Table 1. Band-gap energy of some solids
Material	Eg (eV)
CuAgZnSnS₄	1.4
CuIr₂S₄	0.15